How wide is the bandgap in Al2Ru? It's 0.3 eV.

The valence and conduction bands of RuSb2 are separated by 0.3 eV.

Ru2Th has a bandgap of 0 eV. It is a metal.

LaRu3Si2 is a metallic conductor, and has no bandgap.

Ru is metallic, so its bandgap is 0 eV.

RhGe4 has no bandgap: it is a metal.

RhY3 has no bandgap: it is a metal.

Rh2Ga9 has a bandgap of 0 eV. It is a metal.

Another example is RhTeCl, with a bandgap of 0.7 eV.

The bandgap in RhSe2 amounts to 0.6 eV.